It takes 2.59 eV to lift an electron across the band gap of Ti0.875V0.125O2. The band gap in dysprosium oxychloride amounts to approximately 5.72 eV. Bi12TiO20 has a 3.1 eV band gap. The valence and conduction bands of Ti0.995Cu0.005O2 are separated by 3.17 eV. LiAg3(RuO3)2 and silver metagermanate (Ag2GeO3) have band gaps of 0.1 and 1.8 eV, respectively.